Reported measurements

As measured, RbCoF3 (Pm-3m) is found to have a static permittivity of 6.32.